Ti₂Te₂P is metallic, so its bandgap is 0 eV.

What is the bandgap of Ti₂In₅? It has none, as it is a metal.